## SmAuSb (P63/mmc, powder, YPtAs-type hexagonal)
Lab-measured results
unit cell: a = 4.55 Å, c = 16.4 Å

## SrNiGe (Pnma, orthorhombic anti-SnFCl type, Pnma setting, 300 K)
Lab-measured results
unit cell: a = 5.73 Å, b = 4.17 Å, c = 11.4 Å

## Tb6Br7 (C2/m)
Lab-measured results
unit cell: 29.2 Å³ per atom

## ScRuSi (P-62m, hexagonal Fe2P-type (ZrNiAl-type), 300 K)
Lab-measured results
unit cell: a = 6.88 Å, c = 3.38 Å